What is the band gap of TiRh? It has none, as it is a metal.

BiRhO₃ is characterized by a band gap of about 1.3 eV.